RuO2 is metallic, so its band gap is 0 eV.

Consider NaOsO3, which has a band gap of about 0.1 eV.

The band gap in NaBi3O4Cl2 amounts to about 3.04 eV.

CaV2O4 is known to have a band gap of 0.07 eV.

Ba2Ca(BO2)6 (Eg = 6.97 eV) is an insulator.

For LiBO2, Eg = 7.56 eV.